How wide is the bandgap in Bi₂O₂(OH)(NO₃)? It's 3.24 eV. What is the bandgap of Zn₂NCl? It is 3.21 eV. For LaPtBN, the bandgap is zero. Al₂₃O₂₇N₅ exhibits a bandgap of around 6.2 eV. LaNiBN has a bandgap of 0 eV. It is a metal. V₂GeN has a bandgap of 0 eV. It is a metal. How wide is the bandgap in (NH₄)₂PtI₆? It's 1.36 eV. The bandgap in SrMg₃SiN₄ amounts to 3.9 eV. Sr₃BiN is known to have a bandgap of 0.89 eV. For Zr2.86N3.52O0.48, the bandgap is 1.75 eV.